MnAl6 is a metal, with no bandgap. Another example is AlF3, with a bandgap of approximately 11.0 eV. LiCaAlF6 is an insulator with a bandgap of 12.65 eV. The bandgap of CePtAl3 is 0 eV, as it is metallic. The bandgap in NaAl(MoO4)2 amounts to 4.5 eV. What is the bandgap of Al2Mg3? It has none, as it is a metal.